Table 2. Band gap of some solids
Material	$E_g$ (eV)
Hg3Te2Cl2	2.63
LaBi2ClO4	2.79
Rb2CuCl2Br2	1.88
CdSnSCl2	2.87
PbVO3Cl	2.25
HfNCl	3.5
Hg3Te2UCl6	2.6
Bi3O4Cl	2.8
RbPb2Cl5	4.83
Cs3Bi2Cl9	3.28